Band gap
- ZrGeTe4: 0.5 eV
- Tl4PbTe3: 0.19 eV
- Rb2Te: 3.3 eV
- Mn3TeO6: 2.6 eV
- CuTe2: 0 eV
- PtTe: 0 eV
- Pb0.93Sn0.07Te: 0.16 eV
- MoTe2: 1.0 eV
- Bi0.6Sb1.4Te3: 0.18 eV
- BaCuTeF: 2.3 eV